The bandgap of CuNbN₂ (1.3 eV) is narrower than that of Tl₃NbS₄ (2.58 eV). NbC0.5 is metallic, so its bandgap is 0 eV. With a bandgap of approximately 2.95 eV, Pb₃Nb₄O₁₃ is a semiconductor. AlNb₂ is metallic, so its bandgap is 0 eV. With a bandgap of 3.1 eV, bismuth titanium niobate is a wide-gap material. NbPRh has a bandgap of 0 eV. It is a metal. Take the bandgap of tetrapotassium hexaniobate (K₄Nb₆O₁₇) to be 3.3 eV. GaNb₄S₈ ($E_g$ = 0.13 eV) is a narrow-gap material. $E_g$(barium metaniobate) = 3.77 eV.